| Material | Gap (eV) |
|---|---|
| Hg2Cl2 | 3.5 |
| AgHgAsS3 | 1.9 |